For VS4, E_g = 1.0 eV. La2S3 possesses a forbidden gap of 2.8 eV. For Ce4Si3S12, E_g = 2.38 eV. It takes around 0.9 eV to lift an electron across the forbidden gap of Cr2S3. The forbidden gap of CaFeOS (1.43 eV) is narrower than that of Sr2ScO3CuS (3.17 eV). The conduction band of SnIn4S8 lies 2.0 eV above its valence band. The conduction band of K2Ag2SnS4 lies about 2.66 eV above its valence band. E_g(RuAsS) = 1.2 eV. The forbidden gap in Ag3SI (β) amounts to around 1.11 eV.